Table 4. Band gap of some solids
Material	E_g (eV)
CePd2Si2	0
CeZn	0
Ce2Sn5	0
Ce2S3	2.0
CeClO	3.05
Ce2O3	2.4